compound	unit cell (experimental)
Zn0.96Cu0.04Te (F-43m, film)	a = 6.11 Å
NaH9C4O7 (P-1, 15 K)	9.4 Å³ per atom